Laboratory data

LaNbO4 (C2/c, powder): Unit-cell volume (4 formula units) of undoped monoclinic LaNbO4 at room temperature (0% As, the reference for As substitution on Nb) by measurement -> value 332.79 A^3
YVO3 (Pnma, powder, 65 K): Cell volume (four formula units) of YVO3 with G-type antiferromagnetic order at 65 K; it is smaller than the 223.220 A^3 measured with C-type order at 80 K, just above the first-order spin and orbital transition by measurement -> value 222.87 A^3